Laboratory data

| formula | magnetic order, experimental |
|---|---|
| La0.65Ce0.05Sr0.3MnO3 (R-3c, ceramic, rhombohedral perovskite) | ferromagnetic |
| RbMoOPO4Cl (P4/nmm, powder, tetragonal, 1.5 K) | antiferromagnetic |